Laboratory data

GeO2 (P42/mnm): Critical composition of the miscibility gap in rutile-type Ge1-xTixO2 at a pressure of 6.6 GPa: the Ti fraction x at the top of the solvus (near 1630 °C) by measurement -> value 0.57 mole fraction TiO2